Some typical values of the energy gap are 0 eV for HfNb, 1.7 eV for CsHfCuS₃, 1.35 eV for Hf₂Se₃S, 0 eV for HfZn₂, 0.7 eV for Hg₅In₂Te₈ and 1.38 eV for Ag₂HgSnS₄.